Bandgap
- zirconium nickel stannide: 0.46 eV
- stannous telluride (SnTe): 0.18 eV